Reported measurements

formula, source, value [K]
"SrCuO2 (P4/mmm, polycrystal): Temperature below which infinite-layer SrCuO2, electron-doped by replacing 10% of the Sr with Gd, becomes a bulk superconductor (from the specific-heat peak)", measured, 43
"Cr2CdSe4 (Fd-3m, polycrystal): Ferromagnetic Curie temperature of CdCr2Se4 with 5% of the Cd replaced by In (Cd0.95In0.05Cr2Se4), lowered from 130 K in the undoped compound", measured, 123
Cr (Im-3m): Fall in the Néel temperature (antiferromagnetic spin-density-wave order) of Cr on adding 1 at.% Mo; positive means lower than in pure Cr, measured, 17
"RbAlF4 (P4/mbm, powder): Temperature of the ferroelastic structural transition of RbAlF4 from tetragonal P4/mbm (stable above) to orthorhombic Pmmn (stable below)", measured, 282
"La(MnGe)2 (I4/mmm): Neel temperature (antiferromagnetic (001) Mn planes, unchanged down to 2 K) of LaMnFeGe2, with 50% of the Mn replaced by Fe", measured, 230
"MnCoSi (Pnma, polycrystal): Ferromagnetic Curie temperature of orthorhombic MnCoSi1-xGex with 90% of the Si replaced by Ge (x = 0.90)", measured, 348
"VO2 (P42/mnm, polycrystal): Temperature of the transition on heating from the V-V dimerised monoclinic M2 phase to rutile, with 20% of V replaced by Ti (342 K for the metal-insulator transition of undoped VO2 in the same work)", measured, 367
"TiSe2 (P-3m1, 6-layer polytype, film, 2 layers): Lower of two charge-density-wave ordering temperatures in two-layer TiSe2 (fit, +/-3 K), assigned to the two (2x2) layers locking in antiphase; the authors identify it with the bulk transition at about 205 K", measured, 195
"Sr3Fe3Si2SbO14 (P321, powder): Curie-Weiss temperature θ of Sr3SbFe3Si2O14, from a fit of the paramagnetic susceptibility to C/(T − θ); the negative sign means that the net exchange between Fe3+ spins is antiferromagnetic", measured, -128
"Fe3Se4 (C2/m, powder): Approximate Curie temperature of Fe3Se4, below which the paramagnet orders ferrimagnetically (spins parallel within each Fe plane, antiparallel between neighbouring planes)", measured, 340
"Cr2CdS4 (Fd-3m, powder): Ferrimagnetic ordering (Curie) temperature of spinel CdCr2S4 with 70% of the Cd replaced by Fe (Cd0.3Fe0.7Cr2S4)", measured, 155
"Cr (Im-3m): Néel temperature (incommensurate spin-density-wave antiferromagnetic order) of Cr with 3.7 at.% V in place of Cr, lowered from 311 K in pure Cr", measured, 19
"Fe2O3 (R-3c, film, 19 nm, (0001) face): Morin temperature (canted easy-plane antiferromagnet above, easy-axis antiferromagnet below) of a 19 nm thick (0001) hematite film, in a 100 mT in-plane field; lower than about 205 K for an 89 nm film grown the same way and 263 K for the bulk", measured, 125
BaFeF4 (Cmc21): Néel temperature (approximate): the Fe spins order antiferromagnetically in three dimensions on cooling below this temperature, measured, 60
"MnFe2Si (Fm-3m): Approximate ferromagnetic Curie temperature of MnFe1.6Co0.4Si (20% of the Fe replaced by Co), up from 220 K in undoped MnFe2Si", measured, 580
"V2Ni3O8 (Cmce, powder): Curie-Weiss temperature of Ni3V2O8 with 10 at% of the Ni replaced by Cu, against -32 K for the undoped powder (negative means net antiferromagnetic exchange, so Cu weakens it)", measured, -14